Reported measurements

Task: give the experimental result for AlTlF4 (C2/c, powder).
Answer: unit cell c = 5.101 Å

Task: give the experimental result for PuB7IO14 (P21/c, 100 K).
Answer: unit cell 14.73 Å³ per atom

Task: give the experimental result for LiF (Fm-3m, 300 K).
Answer: unit cell a = 4.03 Å

Task: give the experimental result for AuGa2 (Fm-3m, polycrystal).
Answer: unit cell a = 6.079 Å

Q: What unit cell has been measured for Hf5Ge3 (P63/mcm)?
A: a = 7.938 Å, c = 5.549 Å.

Q: What unit cell has been measured for Al2P3H7C5NO12 (P21/c, 150 K)?
A: 11.78 Å³ per atom.

Task: give the experimental result for Ca2H2S2O9 (C2).
Answer: unit cell 11.73 Å³ per atom

Task: give the experimental result for MnFe4Si3 (P63/mcm).
Answer: unit cell a = 6.802 Å, c = 4.729 Å